Bandgap
- BiMn2O5: 1.2 eV
- Mn: 0 eV
- MnSiN2: 3.5 eV
- Mn5SiB2: 0 eV
- Mn3Pt: 0 eV
- MnV2O6: 1.31 eV